Measured properties

As measured, CaGa6Te10 (R32, ceramic, 95% dense, filled beta-Mn type, CaGa6Te10 type, 298 K) is found to have a transverse speed of sound of 1.668 km/s.
As measured, YSbPt (F-43m, polycrystal, 92.4% dense) is found to have a transverse speed of sound of 2.512 km/s.
NiZr2 (I4/mcm, tetragonal CuAl2-type, 300 K) was studied experimentally, and its transverse speed of sound equals 1.801 km/s.
Ti3GeC2 (P63/mmc, polycrystal, 96% dense) was studied experimentally, and its transverse speed of sound equals 5.063 km/s.
Ta (Im-3m, polycrystal) was studied experimentally, and its transverse speed of sound equals 2.09 km/s.
As measured, Ni (Fm-3m, polycrystal) is found to have a transverse speed of sound of 3.13 km/s.
SrRuO3 (Pnma, at 97% of the theoretical density, at room temperature, by ultrasonic pulse-echo, on a sintered polycrystal) was studied experimentally, and its transverse speed of sound equals 3.08 km/s.
Mg2SiO4 (Imma) was studied experimentally, and its transverse speed of sound equals 5.73 km/s.